How wide is the energy gap in NbO2F? It's approximately 3.2 eV.

The energy gap in Nb2Sn2O7 amounts to about 2.3 eV.

For Nb2AsC, the energy gap is zero.

AgNb0.35Ta0.65O3 has a 3.0 eV energy gap.

Nb2N is metallic, so its energy gap is 0 eV.

Ba5Nb4O15 possesses an energy gap of approximately 3.8 eV.